Table 4. Gap of some solids
Material	$E_g$ (eV)
Ti2AlN	0
Sr0.95Ti0.95Cu0.05O3	3.27
Ti75Nb25	0
TiSnO3	1.82
Bi2Ti2O7	3.0
Tl2Ge2S5	2.6
InTl	0
Tl3SbS3	1.8
TlS	0.9
Tl0.9In0.9Sn0.1Se2	1.66